## FeTe2 (Pnnm)
Measured results
unit cell: a = 5.29 Å, b = 6.27 Å, c = 3.86 Å

## Cs2KVF6 (Fm-3m)
Measured results
unit cell: a = 9.047 Å, 18.51 Å³ per atom